Values from experiment

## Li3BrO (Pm-3m)
Experimental results
unit cell: a = 4.056 Å, 13.35 Å³ per atom

## C2H6Cl5TaTe (Cmc21, 100 K)
Experimental results
unit cell: a = 8.023 Å

## C14H14Cl2CuN2O2 (P-1, 297 K)
Experimental results
unit cell: 10.87 Å³ per atom

## Li2CuP (P63/mmc, 150 K)
Experimental results
unit cell: a = 4.048 Å, c = 7.709 Å, 13.67 Å³ per atom

## C12H16Cl2N2Si (P-1, 173 K)
Experimental results
unit cell: 10.39 Å³ per atom

## Ti2FeO5 (Cmcm)
Experimental results
unit cell: a = 3.756 Å, b = 9.812 Å, c = 10.093 Å, 11.62 Å³ per atom

## C9H9NO4Zn (P-1, 273 K)
Experimental results
unit cell: 10.10 Å³ per atom

## K2NaScF6 (Fm-3m, powder, 298 K)
Experimental results
unit cell: a = 8.474 Å